The gap is 1.92 eV for Ga0.90In0.10Se and 0 eV for Pd4Se.